Table 7. Band gap of some solids
Material	$E_g$ (eV)
SnS0.4Se1.6	1.41
Cd2GaAgS4	2.28
cadmium thiochromite	1.6
barium copper sulfur fluoride	3.2
Pb2GeS4	2.29
KBa2SnS4Cl	2.3